The band gap is 2.38 eV for PbGa2S4, 3.2 eV for lead germanate (Pb5Ge3O11), 0 eV for V3Pb, 2.95 eV for Pb3Nb4O13, 0.11 eV for Pb0.85Sn0.15Te and 0 eV for PbTaSe2.